| Material | Eg (eV) |
|---|---|
| UN | 0 |
| C22H22N2O2S2 | 2.73 |